La5Cu6O4S7 has a band gap of 2.0 eV. The band gap in hexaindium heptasulfide (In6S7) amounts to 0.64 eV.